TaPdTe5 has a forbidden gap of 0 eV. It is a metal.

Cd0.95Mn0.05Te's forbidden gap is about 1.66 eV.